Values from experiment

PbS (Fm-3m, nanostructure): Primitive-cell rhombohedral angle of R3m-distorted PbS in 3.2 nm oleate-capped quantum dots (60 degrees in rocksalt; a smaller angle means stretching along [111], attributed to ligand-induced tensile stress) by measurement -> value 59.1 degrees
As2O3 (P21/c, P21/n setting): Monoclinic angle beta in the P21/n setting with half the As replaced by Sb in an ordered way (AsSbO3, x = 0.5); it is larger than the 94.329 degrees of pure claudetite As2O3 in the same setting by measurement -> value 95.039 degrees
SrCuO2 (Cmcm): Mean Cu-O-Cu bond angle along the chain with 10% of the Sr replaced by Ca, down from 175.5 degrees in undoped SrCuO2 by measurement -> value 174.9 degrees